Table 1. Band gap of some solids
Material	E_g (eV)
zinc nitride fluoride (Zn₂NF)	2.8
K₂HC₃N₃O₃	4.94
manganese carbodiimide	3.4
trisilicon tetranitride	5.05